Reported measurements

Task: give the experimental result for KAg3Te2 (C2/m).
Answer: unit cell 27.7 Å³ per atom

Task: give the experimental result for Ca3SiO (Imma, powder).
Answer: unit cell a = 6.67 Å, b = 9.43 Å, c = 6.67 Å

Q: What unit cell has been measured for C18H18CoN4O6 (P-1, 150 K)?
A: 9.7 Å³ per atom.

Task: give the experimental result for H16C6N12Cl2O (Cmc21, 210 K).
Answer: unit cell a = 16.83 Å, b = 12.3 Å, c = 6.99 Å, 9.8 Å³ per atom

Task: give the experimental result for LuInCu4 (F-43m).
Answer: unit cell a = 7.15 Å

Q: What unit cell has been measured for C7H3Br2F2IN3 (P-1, 120 K)?
A: 15.1 Å³ per atom.

Q: What unit cell has been measured for Gd(IO3)3 (P21/c, 297 K)?
A: c = 13.44 Å.

Task: give the experimental result for SmF3 (Pnma).
Answer: unit cell a = 6.68 Å, b = 7.06 Å, c = 4.41 Å, 13.0 Å³ per atom

Task: give the experimental result for Bi2MoO6 (Pbca).
Answer: unit cell a = 5.49 Å, b = 5.51 Å, c = 16.23 Å, 13.6 Å³ per atom

Q: What unit cell has been measured for K2FeF5 (Pnma, 296 K)?
A: a = 7.4 Å, b = 5.68 Å, c = 11.54 Å, 15.2 Å³ per atom.

Task: give the experimental result for Co2.3Fe1.7N (Pm-3m, film, 25 nm, in the basal plane).
Answer: unit cell a = 3.75 Å

Task: give the experimental result for U2Rh2Sn (P4/mbm).
Answer: unit cell a = 7.53 Å

Task: give the experimental result for CH3O2N4 (Pna21, 173 K).
Answer: unit cell a = 6.43 Å, b = 5.67 Å, c = 20.55 Å, 9.4 Å³ per atom

Q: What unit cell has been measured for TbSn1.1Ge0.9 (Cmcm, ZrSi2-type orthorhombic, 300 K)?
A: a = 4.27 Å, b = 16.33 Å, c = 4.06 Å.

Q: What unit cell has been measured for GaMo4Se8 (F-43m, 300 K)?
A: a = 10.18 Å, 20.3 Å³ per atom.

Task: give the experimental result for Sr3As4 (Fdd2).
Answer: unit cell a = 14.84 Å, b = 17.89 Å, c = 5.97 Å, 28.3 Å³ per atom